Band gap
- Li₂In₂SiS₆: 3.61 eV
- Li₃InP₂: 1.99 eV
- Na₂In₂SiS₆: 3.27 eV
- CuCd₂InSe₄: 1.05 eV
- lithium indium ditelluride: 1.5 eV
- HgGaInS₄: 2.41 eV